The gap in CuSCN amounts to around 3.5 eV.

With a gap of about 2.7 eV, CuNi(CN)4 is a semiconductor.

E_g(NH4Zn2BO3Cl2) = 6.53 eV.

NbN0.8 is a metallic conductor, and has no gap.

Zn0.07Ga0.93N0.93O0.07 exhibits a gap of around 2.89 eV.

Ca2Si5N8 possesses a gap of 4.96 eV.

What is the gap of SrTaO2N? It is approximately 2.1 eV.

How wide is the gap in CaZn2N2? It's about 1.9 eV.

Another example is Zn2PN3, with a gap of 3.7 eV.

It takes 3.02 eV to lift an electron across the gap of ZnGa2GeN4.